| Compound | Bandgap (eV) |
|---|---|
| Cu0.68Ga0.64Ge0.35S2 | 2.3 |
| Sr0.25Pb1.75GeSe4 | 1.45 |
| Cu2GeS1.2Se1.8 | 1.26 |
| HfGeTe4 | 0.6 |